Table 3. Band-gap energy of some solids
Material	Eg (eV)
Ga0.85In0.15Se	1.89
Ga1.8In0.2O3	4.36
Ga0.5In0.5As	0.72
Ga0.25Al0.75As	2.0